Band gap
- Cu0.59Ga0.575Ge0.42S2: 2.41 eV
- Li0.8Zn0.2Ge1.8Ga0.2N3: 3.54 eV
- CePd2Ga: 0 eV
- Bi2GaNbO7: 2.75 eV
- gallium sesquitelluride (Ga2Te3): 1.1 eV
- La3Ga5.5Nb0.5O14: 3.95 eV
- PbGa2S4: 2.38 eV
- yttrium gallium garnet: 6.6 eV
- copper thiogallate (CuGaS2): 2.43 eV
- GaInO3: 3.3 eV